Table 5. Band gap of some solids
Material	$E_g$ (eV)
Na2CaV4O12	2.92
DyMn2O5	1.78
BaNb2P2O11	3.55
RbZn2BBr2O3	5.79
B2O3	9.0
ZrO2	5.8
Ag2Nb4O11	3.1
TaO2F	4.1
Na2MoO4	4.57
Bi7O5F11	4.05